NaBiMo1.5W0.5O8
Bandgap: 3.13 eV

ditungsten boride (W2B)
Bandgap: 0 eV

Ba2La2Zn(WO6)2
Bandgap: 3.75 eV

xenon
Bandgap: 9.3 eV

Cs2NaYI6
Bandgap: 3.65 eV

YCo2
Bandgap: 0 eV